CoCl2 is a wide-gap material whose band gap is around 3.35 eV. YCo9Si4 is metallic, so its band gap is 0 eV. Take the band gap of Co(SbO3)2 to be about 1.82 eV. $E_g$(Li2CoSn3S8) = 1.36 eV. CoHf2 has a band gap of 0 eV. It is a metal. Hf3Co(CuS4)2 exhibits a band gap of around 0.22 eV. Mn2CoGa has a band gap of 0 eV. It is a metal. Co2FeGa is a metal ($E_g$ = 0 eV). Co0.3333TiS2 has no band gap: it is a metal. The band gap of Ca3Co4Sn13 is 0 eV, as it is metallic.